| Crystal | Eg (eV) |
|---|---|
| K₂FeGe₃Se₈ | 1.95 |
| GeTa₃ | 0 |
| Tl₂Ge₂Se₅ | 2.0 |
| zinc germanium nitride | 3.3 |
| lithium magnesium germanate (Li₂MgGeO₄) | 5.47 |
| tantalum digermanide | 0 |